Bi2Te1.584S1.416 is characterized by a bandgap of 0.2 eV. What is the bandgap of LaS? It has none, as it is a metal. Cu0.675Ga0.62Ge0.365S2 and GaS have bandgaps of 2.24 and 2.5 eV, respectively. For CrSBr, the bandgap is 1.5 eV. The bandgap of Dy₃GaS₆ is 2.8 eV.